| Compound | Eg (eV) |
|---|---|
| cobalt(II) iodate | 3.7 |
| bismuth iodide | 1.7 |
| lanthanum iodide (LaI3) | 3.3 |
| TlPb2Br3I2 | 2.53 |